Reported measurements

composition & method & value [% of chalcogen sites] \\
\hline
WS2 (P63/mmc, film, 1 layer): Percentage of S replaced by Te at and above which CVD-grown monolayer WS2(1-x)Te2x takes the semimetallic 1T' phase instead of the semiconducting 2H phase & experiment & 50 \\